Band gap
- BaTaO₂N: 1.8 eV
- K₂BaP₂S₆: 4.1 eV
- BaAl₂O₄: 5.8 eV
- Ba₃FeS₄Cl: 1.65 eV
- Ba₅Nb₄O₁₅: 3.8 eV
- Ba₃Fe₂O₅Cu₂S₂: 1.03 eV
- Ba₄In₈Sb₁₆: 0.1 eV
- BaGeOS₂: 4.43 eV
- BaBiTe₃: 0.26 eV
- Ba₅In₄Te₄S₇: 2.13 eV